Values from experiment

Experiment gives ScN (Fm-3m, film, 345 nm, (001) face) a nanoindentation hardness of 21.1 GPa.
Experiments find that MgO (Fm-3m, (100) face, 295 K) has a nanoindentation hardness of 10.93 GPa.
Experiment gives Ti1.02S2 (P-3m1, 97.8% dense) a nanoindentation hardness of 1.2 GPa.
Experiments find that NiCoCr (Fm-3m) has a nanoindentation hardness of 2.74 GPa.
Experiment gives Ta0.89Ti0.11C (Fm-3m, load 0.006 N) a nanoindentation hardness of 32.7 GPa.
Experiment gives Mo (Im-3m, (100) face) a nanoindentation hardness of 2.38 GPa.
Experiment gives ZnO (P63mc, (110) face) a nanoindentation hardness of 2 GPa.
Experiment gives HfTaC2 (Fm-3m, 95.7% dense) a nanoindentation hardness of 22.1 GPa.
Experiments find that MnB4 (P21/c) has a nanoindentation hardness of 30.7 GPa.
Experiment gives Ti0.54W0.46C (Fm-3m, load 0.006 N) a nanoindentation hardness of 33.9 GPa.
Experiment gives Cr2AlC (P63/mmc, (10-10) face) a nanoindentation hardness of 8.4 GPa.
Experiment gives YFeB4 (Pbam, polycrystal, load 0.586 N) a nanoindentation hardness of 19 GPa.
Experiments find that Ta0.8Hf0.2C (Fm-3m, 93% dense) has a nanoindentation hardness of 27.4 GPa.
Experiment gives Zr2.025Ni2Sn0.975 (P42/mnm, 99.1% dense, load 0.01 N) a nanoindentation hardness of 10 GPa.